The energy gap of Ni₂SnU₂ is 0 eV, as it is metallic.

Rb₂Sn₂S₈ is known to have an energy gap of 2.16 eV.

The energy gap of HfNiSn is 0.49 eV.

Take the energy gap of GeSnS₃ to be approximately 2.23 eV.